La3Ga5.5Nb0.5O14 (E_g = 3.95 eV) is a wide-gap material. Another example is TlGaSe2, with a band gap of approximately 1.93 eV. Take the band gap of GaSe0.7Te0.3 to be approximately 1.79 eV. InGaS3 exhibits a band gap of approximately 2.73 eV. LuGa3 is a metallic conductor, and has no band gap. It takes around 2.7 eV to lift an electron across the band gap of GaFeO3. Ba2YGaTe5 has a 1.08 eV band gap. CuGa3S5 is known to have a band gap of 2.4 eV. The band gap in Cu0.59Ga0.575Ge0.42S2 amounts to about 2.41 eV. UPtGa5 has a band gap of 0 eV. It is a metal.